The accepted value for the band gap of NdTe2 is 0.48 eV.

Nd2O3 exhibits a band gap of about 4.6 eV.

NdOs4Sb12 is a metal, with no band gap.

The band gap of Nd2Se3 is around 1.6 eV.

CsNdNb2O7 and CsNdTa2O7 have band gaps of 3.64 and 4.4 eV, respectively.

NdInO3 exhibits a band gap of 4.13 eV.

Nd2Sn2O7 has a wider band gap (3.5 eV) than Nd4Se3O4 (1.87 eV).

What is the band gap of Nd4InSbS9? It is 2.12 eV.